Si3N3.71O0.22 (Fd-3m) by measurement -> bulk modulus 303 GPa
SrFeO3 (Pm-3m) by measurement -> bulk modulus 146 GPa
RbBr (Fm-3m, 4.2 K) by measurement -> bulk modulus 16 GPa
SmAlO3 (Pnma, orthorhombic perovskite) by measurement -> bulk modulus 198 GPa
CaSi2O5 (C2/c) by measurement -> bulk modulus 178 GPa
Zn(CN)2 (Pn-3m, powder, cubic, doubly interpenetrating diamondoid, 300 K) by measurement -> bulk modulus 34 GPa
V15Cr (Im-3m) by measurement -> bulk modulus 176 GPa
KI (Fm-3m, 4.2 K) by measurement -> bulk modulus 13 GPa
FePt (P4/mmm, powder, L1_0 tetragonal, 300 K) by measurement -> bulk modulus 231 GPa
UO2 (Fm-3m, 298 K) by measurement -> bulk modulus 213 GPa
Sm1.8Bi0.2Ir2O7 (Fd-3m, doped, cubic pyrochlore, 300 K) by measurement -> bulk modulus 250 GPa
Mg0.40Fe0.60O (Fm-3m, 300 K) by measurement -> bulk modulus 159 GPa